LuGe₂ is a metal (E_g = 0 eV). Cu₃LuS₃ is a semiconductor. Its bandgap is around 1.5 eV. Lutetia is an insulator with a bandgap of approximately 5.5 eV. LLF is an insulator whose bandgap is 11.0 eV. The bandgap in Cd(LuS₂)₂ amounts to 2.5 eV. The conduction band of lithium metagermanate lies about 6.0 eV above its valence band.